Table 2. Band gap of some solids
Material	Eg (eV)
In0.7Ga0.3As	0.58
KTiAsO5	3.29
LiEuAsS3	2.0
As2Se3	2.1